Reported measurements

[experimental] MnIr (P4/mmm, with collinear moments): magnetic order = antiferromagnetic
[experimental] Ba2CuWO6 (I4/m, powder, tetragonal double perovskite): magnetic order = antiferromagnetic
[experimental] UGeTe (I4/mmm, down to 4.2 K, by magnetic measurements): magnetic order = antiferromagnetic
[experimental] Ge2Ni2Tb (I4/mmm, of the Tb moments, at low temperature, for Tb): magnetic order = antiferromagnetic
[experimental] NaCu2O2 (Pnma, orthorhombic, 3 K): magnetic order = antiferromagnetic
[experimental] Ce2Ni3Si5 (Ibam, at a low temperature, by magnetic susceptibility): magnetic order = none
[experimental] DyNi2B2C (I4/mmm, of the Dy moments, k = (0, 0, 1), for Dy): magnetic order = antiferromagnetic
[experimental] Pr2Co3Ge5 (Ibam, down to 2 K): magnetic order = none